SrZnGeS4 is a wide-gap material with a band gap of approximately 3.63 eV.

Ba2ZnTeO6 (Eg = 3.52 eV) is a wide-gap material.

How wide is the band gap in ZnAs2? It's 0.92 eV.

The band gap in ZnIn2Se4 amounts to 1.82 eV.